Consider CoC2(SN)2, which has a band gap of approximately 3.2 eV.

Take the band gap of Ag2PbSiS4 to be 1.87 eV.